{"formula": "Nb4N5 (I4/m, powder)", "source": "experimental", "unit cell": "a = 6.853 Å, c = 4.27 Å"}
{"formula": "La2TeO2 (I4/mmm)", "source": "experimental", "unit cell": "a = 4.123 Å, c = 13.096 Å"}
{"formula": "SrPH3O4 (P21/c)", "source": "experimental", "unit cell": "11.58 Å³ per atom"}
{"formula": "BaCoP2O7 (P-1)", "source": "experimental", "unit cell": "c = 7.58 Å"}
{"formula": "CaTi2H2O6 (P21/c)", "source": "experimental", "unit cell": "10.69 Å³ per atom"}
{"formula": "Co2.4Fe0.6Sn2S2 (R-3m)", "source": "experimental", "unit cell": "a = 5.366 Å, c = 13.211 Å"}
{"formula": "CeAgAs2 (P4/nmm)", "source": "experimental", "unit cell": "a = 4.078 Å, c = 10.526 Å, 21.88 Å³ per atom"}
{"formula": "SrAg (Pnma)", "source": "experimental", "unit cell": "a = 41.315 Å, b = 4.788 Å, c = 6.388 Å, 31.59 Å³ per atom"}
{"formula": "GaP2H10C6NO7 (P21/c, 120 K)", "source": "experimental", "unit cell": "9.70 Å³ per atom"}
{"formula": "K2Co3H6S3O16 (Cmc21, 173 K)", "source": "experimental", "unit cell": "a = 17.864 Å, b = 7.548 Å, c = 9.751 Å, 10.96 Å³ per atom"}
{"formula": "Eu2CuSe3 (Pnma)", "source": "experimental", "unit cell": "a = 10.773 Å, b = 4.134 Å, c = 13.466 Å"}
{"formula": "TiFeNiAl (Fm-3m, Heusler, Fe/Ni mixed on 8c, partial Ti/Al disorder)", "source": "experimental", "unit cell": "a = 5.875 Å"}
{"formula": "Pu2C3 (I-43d)", "source": "experimental", "unit cell": "a = 8.135 Å, 13.46 Å³ per atom"}
{"formula": "Ga2SbTe4Cl7 (P21/c, 123 K)", "source": "experimental", "unit cell": "30.89 Å³ per atom"}
{"formula": "C3H3O2N2 (P21/c, 173 K)", "source": "experimental", "unit cell": "9.54 Å³ per atom"}
{"formula": "LaRh3C (Pm-3m, powder, cubic perovskite)", "source": "experimental", "unit cell": "a = 4.22 Å"}